Experimental results

## HfC (Fm-3m, powder, 2023 K): Solubility limit of oxygen in rock-salt HfC at 1750 °C: the largest fraction x of C sites taken by O in HfC1-xOx made by carbothermal reduction, 0.11 ± 0.03 (HfC0.89O0.11)
Measured results
value: 0.11 O fraction x in HfC1-xOx